Experimental results

## YMnO3 (P63cm, along c)
Experimental results
electric polarisation: 5.5 μC/cm²